For La2SnSe5, the bandgap is approximately 1.65 eV. The valence and conduction bands of La3Se4Cl are separated by 1.75 eV. Consider CdLa2S4, which has a bandgap of about 2.6 eV. LaMo6S8 has a bandgap of 0 eV. It is a metal. La3Pt4 is a metal, with no bandgap. LaNiBN is metallic, so its bandgap is 0 eV.